Measured properties

| composition | elastic constant C11 [GPa], experimental |
|---|---|
| Cu (Fm-3m, 300 K) | 168.4 |
| V0.825Cr0.175 (Im-3m, 298 K) | 255.1 |